The band gap of HfGeTe4 (0.6 eV) is narrower than that of dithallium tritelluride (0.7 eV).